Laboratory data

composition	value (measured) [cm-1 per % strain]
Te (P3221, film): Increase of the A1 Raman frequency (about 122 cm-1) of a Te flake per 1% of uniaxial (not biaxial) compressive strain along the in-plane c axis; a positive value is a blue shift. Strain along the in-plane a axis gave no measurable shift	1.1
As (Cmce, film, 15.8 nm): Slope of the B2g Raman mode (about 226 cm-1, zigzag vibration) of black arsenic with uniaxial strain along the armchair direction ([001] in Cmce), fitted on the compressive side, 0 to -0.31%. Positive strain is tensile. The points are scattered and the authors call the shift negligible	0.43
InSe (P-6m2, film, 20 nm): Shift of the A1'(1) Raman mode near 113 cm-1 per 1% of biaxial tensile strain in the (0001) plane, over 0 to 0.48% (negative means softening)	-1.48
Se (P3221, nanostructure): Red shift of the E2 Raman mode (233 cm-1) of trigonal Se per 1% of uniaxial tensile strain along the c axis [0001]; a positive value means the frequency falls under tension	1.3